Measured properties

formula, source, elastic constant C11 [GPa]
"Fe0.2245Ni0.7755 (Fm-3m, 4 K)", experimental, 247.6
"GaSb (F-43m, at 298 K, from ultrasonic wave velocities)", experimental, 88.4
SiC (F-43m), experimental, 395
"Cs2AgBiBr6 (Fm-3m, 293 K)", experimental, 40.2
LuPO4 (I41/amd), experimental, 320
Ba2YCu3O7 (Pmmm), experimental, 231
"Sr2RuO4 (I4/mmm, 4 K)", experimental, 235
"Si (Fd-3m, diamond)", experimental, 166
Zn0.74Fe0.18Mg0.08Al1.99O4 (Fd-3m), experimental, 290
"ThO2 (Fm-3m, fluorite, 300 K)", experimental, 377
KMgF3 (Pm-3m), experimental, 138
"FeF2 (P42/mnm, 298 K)", experimental, 121.1
"ZnO (P63mc, 300 K)", experimental, 209.7
"Mg (P63/mmc, at room temperature, on a single crystal)", experimental, 59.3
"AgCl (Fm-3m, 300 K)", experimental, 59.65
"SrTiO3 (Pm-3m, 300 K)", experimental, 315.6
Ge (Fd-3m), experimental, 128.5
"Hf (P63/mmc, 300 K)", experimental, 181.1
"Sc (P63/mmc, 295 K)", experimental, 99.3
"RbCl (Fm-3m, 295 K)", experimental, 36.4
TiC0.91 (Fm-3m), experimental, 514.5
GdScO3 (Pnma), experimental, 297
"Mn2SiO4 (Pnma, 295 K)", experimental, 172.9
"GaP (F-43m, 300 K)", experimental, 141.4